Y₃Si₅N₉O's gap is 4.0 eV.

Sr₂SiS₄ exhibits a gap of approximately 4.35 eV.